Sr2Sb2S3O2 is a semiconductor with a bandgap of approximately 2.44 eV.

MgY6Si2S14 exhibits a bandgap of approximately 2.26 eV.

HoMo6S8 has no bandgap: it is a metal.

What is the bandgap of AgZnPS4? It is approximately 2.76 eV.

The bandgap of LuRuB2 is 0 eV, as it is metallic.

For Zr2Ru3Si4, the bandgap is zero.